How wide is the gap in EuZn2Sb2? It's 0.45 eV. Eu is a metallic conductor, and has no gap. RbEuAsS3 (E_g = 2.0 eV) is a semiconductor. What is the gap of EuIr2? It has none, as it is a metal. It takes approximately 1.7 eV to lift an electron across the gap of Eu3S4. Na8Eu2(Ge2S6)2 is characterized by a gap of 2.15 eV. EuCdGeS4 (E_g = 2.5 eV) is a semiconductor. The gap in Eu2MnGe2S6O amounts to approximately 2.34 eV. Consider EuS, which has a gap of approximately 1.65 eV. Eu(CdP)2 has a gap of 1.23 eV.